The conduction band of SrPbO3 lies approximately 1.76 eV above its valence band.

Another example is SrZn2P2, with a bandgap of 1.7 eV.

With a bandgap of around 3.5 eV, Sr2MnGe2O7 is a wide-gap material.

For Ba0.42Sr0.58Si2, the bandgap is about 1.17 eV.